Ge₂SeS has a band gap of 1.28 eV.

CuInGeSe₄ is known to have a band gap of approximately 1.26 eV.